With a gap of around 3.75 eV, Ba₂La₂Zn(WO₆)₂ is a wide-gap material. The gap of lanthanum pentanickel (LaNi₅) is 0 eV, as it is metallic. How wide is the gap in lanthanum(III) telluride? It's 1.4 eV. What is the gap of LaFeSiH? It has none, as it is a metal. Take the gap of CsLaGeS₄ to be around 3.6 eV. Krypton (Kr) is known to have a gap of approximately 11.61 eV.